The energy gap is 1.55 eV for CsCe₂CuSe₄, 1.5 eV for BiSeBr, 1.95 eV for HgGa₂Se₄, 1.75 eV for La₃Se₄Cl, 1.95 eV for Cd₄SiSe₆, 4.2 eV for BeSe, 1.21 eV for TlInSe₂, 1.17 eV for Hg₂GeSe₄, 1.26 eV for La₂PbSe₄ and 1.4 eV for CsCu₅Se₃.